Some typical values of the bandgap are 2.65 eV for Mn(SbO2)2, 2.6 eV for Ni3TeO6, 2.6 eV for YFeO3, 0.26 eV for MnO2 (β), 1.68 eV for Y2NiMnO6 and 3.7 eV for InOOH.